YbMnO₃ is a semiconductor whose gap is about 1.35 eV.

Ba₂NiWO₆ possesses a gap of 3.2 eV.

The conduction band of CsH₃(SeO₃)₂ lies 4.77 eV above its valence band.

Si₆O₃H₆ and Sr₃Sc₂Cu₂S₂O₅ have gaps of 2.6 and 3.14 eV, respectively.

Na₂Te₃Mo₃O₁₆'s gap is 2.95 eV.

The accepted value for the gap of Pr₂O₃ is approximately 3.8 eV.

Eg(ErCrO₃) = 3.28 eV.

The valence and conduction bands of ScPO₄ are separated by approximately 7.2 eV.

Lu₂SO₂ is a wide-gap material with a gap of about 4.48 eV.